Sr₃SiO exhibits a gap of 0.84 eV. U₃Si is a metal, with no gap.